Rh3Te4 is a metallic conductor, and has no band gap. What is the band gap of Ce7Rh3? It has none, as it is a metal. The band gap of Pb2Rh is 0 eV, as it is metallic. For RhTeCl, $E_g$ = 0.7 eV. The band gap of RhSc is 0 eV, as it is metallic. Zr75Rh25 is a metal ($E_g$ = 0 eV).